In the laboratory, SrVO3 (Pm-3m) shows a Young's modulus of 224 GPa.
In the laboratory, Sn (I41/amd) shows a Young's modulus of 50 GPa.
According to lab measurements, Sc3AlN (Pm-3m, film) has a Young's modulus of 249 GPa.
According to lab measurements, Ta (Im-3m, film) has a Young's modulus of 188 GPa.
According to lab measurements, Cu3Sn (Pmmn, 293 K) has a Young's modulus of 108.3 GPa.
In the laboratory, Fe0.983Ni2.007Mn0.009 (Fm-3m) shows a Young's modulus of 187 GPa.
According to lab measurements, BaBi1.98Sm0.02Nb2O9 (I4/mmm) has a Young's modulus of 119.5 GPa.
In the laboratory, Ti4NbC4N (Fm-3m) shows a Young's modulus of 470 GPa.